[measured] Sr2Cu(PO4)2 (C2/m, powder, monoclinic): unit cell = a = 11.496 Å, b = 5.069 Å, c = 6.566 Å
[measured] CaAs3 (P-1): unit cell = 22.86 Å³ per atom
[measured] Li4Ce3Ge4 (Immm, 200 K): unit cell = a = 4.463 Å, b = 6.871 Å, c = 14.823 Å, 20.66 Å³ per atom
[measured] Na3B5SO8 (P21/c): unit cell = 11.42 Å³ per atom
[measured] Sn0.8988Sb0.1012O2 (P42/mnm, nanostructure): unit cell = a = 4.739 Å, c = 3.188 Å
[measured] Nb2AsC (P63/mmc, powder, 293 K): unit cell = a = 3.322 Å, c = 11.911 Å
[measured] AlN (P63mc, wurtzite): unit cell = c = 4.981 Å
[measured] Cr4Mo (Im-3m): unit cell = a = 2.94 Å
[measured] GdNi3Al9 (R32): unit cell = a = 7.301 Å, c = 27.478 Å
[measured] MgO (Fm-3m, 300 K): unit cell = a = 4.213 Å, 9.34 Å³ per atom
[measured] LaCoO3 (R-3c, powder, rhombohedral perovskite, hexagonal setting): unit cell = c = 13.094 Å
[measured] YCrO3 (Pnma, powder, orthorhombic perovskite, Pnma setting, 300 K): unit cell = a = 5.52 Å, b = 7.53 Å, c = 5.239 Å
[measured] Ca3Sc2Ge3O12 (Ia-3d): unit cell = a = 12.512 Å, 12.24 Å³ per atom
[measured] Na2Zn2Te3O9 (P63/m): unit cell = a = 9.41 Å, c = 7.64 Å, 18.31 Å³ per atom
[measured] YbC2 (I4/mmm): unit cell = a = 3.637 Å, c = 6.109 Å
[measured] CaNi2Si2 (I4/mmm): unit cell = a = 3.987 Å, c = 9.672 Å
[measured] BaNi9P5 (P63/mmc): unit cell = a = 6.536 Å, c = 10.854 Å
[measured] As2Pb3O8 (P21/c): unit cell = 15.04 Å³ per atom
[measured] BaEuTiFeO6 (Pm-3m, 295 K): unit cell = a = 3.94 Å
[measured] ZnF2 (P42/mnm, 296 K): unit cell = a = 4.703 Å, c = 3.134 Å
[measured] C5N5O (P21/c): unit cell = 13.16 Å³ per atom
[measured] ScVO4 (I41/amd, powder): unit cell = a = 6.8 Å, c = 6.153 Å
[measured] MnSbPd (F-43m): unit cell = a = 6.231 Å, 20.16 Å³ per atom
[measured] CeTe (Fm-3m): unit cell = a = 6.361 Å